Reported measurements

When Cd3As2 (I41/acd, elastic) is measured, the Debye temperature is 187 K. Researchers measured Re0.77Mo0.23 (I-43m, calorimetric) and found that its Debye temperature is 311.4 K. Researchers measured LaAl0.25Ni4.75 (P6/mmm, elastic, 3 K) and found that its Debye temperature is 373 K. Researchers measured NiBi3 (Pnma, from the low-temperature heat capacity, on a polycrystal) and found that its Debye temperature is 128 K. Researchers measured LiTi2O4 (Fd-3m, ceramic, normal spinel, calorimetric, 0 K) and found that its Debye temperature is 700 K. Researchers measured HfIrSi (Pnma, polycrystal, calorimetric) and found that its Debye temperature is 325 K. Researchers measured BaIr2P2 (I4/mmm, ceramic, ThCr2Si2-type tetragonal, calorimetric) and found that its Debye temperature is 292 K. Researchers measured LiCl (Fm-3m, elastic) and found that its Debye temperature is 429 K. Researchers measured LaRhGe3 (I4mm, body-centred tetragonal, non-centrosymmetric, calorimetric) and found that its Debye temperature is 341 K. Researchers measured NbB2 (P6/mmm, polycrystal, calorimetric) and found that its Debye temperature is 846 K. Researchers measured LaFe4As12 (Im-3, polycrystal, calorimetric) and found that its Debye temperature is 421 K. When Nb0.7Ta0.3 (Im-3m, calorimetric) is measured, the Debye temperature is 263 K. When Ba4Ru3O10 (Cmce, polycrystal, calorimetric) is measured, the Debye temperature is 317 K. When Y3Al5O12 (Ia-3d, elastic) is measured, the Debye temperature is 741 K. Researchers measured MgO (Fm-3m, elastic) and found that its Debye temperature is 942 K. Researchers measured CuGaTe2 (I-42d, elastic) and found that its Debye temperature is 229 K. When BaFe2Se3 (Pnma, orthorhombic, double chains of edge-sharing FeSe4 tetrahedra, calorimetric) is measured, the Debye temperature is 205 K. When Hf3Fe(CuS4)2 (Fd-3m, elastic) is measured, the Debye temperature is 270.2 K. When Xe (Fm-3m) is measured, the Debye temperature is 64 K. Researchers measured TiGeRu2 (Fm-3m, polycrystal, calorimetric) and found that its Debye temperature is 487 K. When Ti4Ir2O (Fd-3m, ceramic, eta-carbide type, calorimetric) is measured, the Debye temperature is 372 K. Researchers measured ZrNi2Sn (Fm-3m, calorimetric) and found that its Debye temperature is 318 K. When Sn0.5In0.5Te (Fm-3m, calorimetric) is measured, the Debye temperature is 165.9 K. When Fe0.71Ni0.29 (Fm-3m, elastic, 298 K) is measured, the Debye temperature is 405.4 K. Researchers measured HfPd2In (Fm-3m, ceramic, Heusler, calorimetric) and found that its Debye temperature is 243 K. When CaFe2As2 (Fmmm, calorimetric) is measured, the Debye temperature is 292 K. When PdGe (Pnma, ceramic, orthorhombic MnP-type, calorimetric) is measured, the Debye temperature is 299 K. Researchers measured Mo3Si (Pm-3n, polycrystal, calorimetric) and found that its Debye temperature is 560 K. Researchers measured Nb2Se3 (P21/m, monoclinic, Mo2S3 type, calorimetric) and found that its Debye temperature is 223 K. When LaAgSb2 (P4/nmm, layered tetragonal Sb-square-net structure, calorimetric) is measured, the Debye temperature is 260 K. Researchers measured Ti0.1433Hf0.1433Ta0.1433Nb0.57 (Im-3m, calorimetric) and found that its Debye temperature is 221.4 K. Researchers measured Cr0.998Fe0.002O2 (P42/mnm, calorimetric) and found that its Debye temperature is 593 K.